Band gap
- BaLa2Ti3O10: 3.33 eV
- K2Ti6O13: 3.5 eV
- Ti3Ir: 0 eV
- Y2Ti2O5S2: 1.9 eV
- PrTi2Al20: 0 eV
- TiNi2Al: 0 eV
- K0.5Bi0.5TiO3: 3.01 eV
- Ti3Se4: 0 eV
- Ti0.993V0.007O2: 3.18 eV
- CeTiGe: 0 eV